Gap
- Zr2.86N3.52O0.48: 1.75 eV
- Pb₄(BO₃)₂SO₄: 3.65 eV
- Ca₂FeClO₃: 2.19 eV
- LaTiO₃: 0.2 eV